Task: give the experimental result for Zr3Ti2(PbO3)5 (R3m, 400 nm, along c).
Answer: static permittivity 390

Q: What static permittivity has been measured for BaSr4Nb4O15 (P-3c1)?
A: 44.9.

Q: What static permittivity has been measured for SrTiO3 (Pm-3m)?
A: 290.

Task: give the experimental result for La2TiMgO6 (P21/c, polycrystal).
Answer: static permittivity 27

Task: give the experimental result for LiNbZnO4 (P4322, powder).
Answer: static permittivity 15.6

Q: What static permittivity has been measured for MgMoO4 (C2/m, polycrystal)?
A: 7.

Task: give the experimental result for Sr5Ta3.25Nb0.75O15 (P-3m1).
Answer: static permittivity 29

Q: What static permittivity has been measured for BaZrO3 (Pm-3m, ceramic, cubic perovskite, 10 K)?
A: 40.

Q: What static permittivity has been measured for Sr5Ta2.5Nb1.5O15 (P-3m1)?
A: 34.5.

Task: give the experimental result for BaO (Fm-3m).
Answer: static permittivity 34

Q: What static permittivity has been measured for Zn4B6O13 (I-43m, on a single crystal)?
A: 7.24.

Task: give the experimental result for Ca2MgSi2O7 (P-421m, in the basal plane).
Answer: static permittivity 11.83